The conduction band of CsPbBr1.5Cl1.5 lies 2.72 eV above its valence band.

The band gap in CsSnBrCl2 amounts to about 2.42 eV.

The band gap of CsFe2As2 is 0 eV, as it is metallic.

Cs(SbS2)2 is characterized by a band gap of 2.05 eV.

CsAgCdS2 (Eg = 2.42 eV) is a semiconductor.

Cs4PbBr6 is a wide-gap material. Its band gap is 3.9 eV.